Gd₂FeSbO₇
Gap: 2.15 eV

Zn₂InGaO₅
Gap: 3.23 eV

Ba₃SiO
Gap: 0.62 eV

Sr(RuO₃)₂
Gap: 0.4 eV

Li₂SrTa₂O₇
Gap: 3.9 eV

NdVO₄ (zircon)
Gap: 3.72 eV

Bi₃SbO₇
Gap: 2.71 eV

Bi₂O₂(OH)(NO₃)
Gap: 3.24 eV

Eu₂SiO₄
Gap: 2.5 eV

Nb₂O₅
Gap: 3.4 eV